| Material | Band gap (eV) |
|---|---|
| Tl4SiS4 | 2.2 |
| Ba1.9Eu0.1MgSi2O7 | 6.89 |
| Mg2Ge0.4Si0.6 | 0.75 |
| SrSi6N8 | 3.6 |
| Fe5Si3 | 0 |
| SiMo3 | 0 |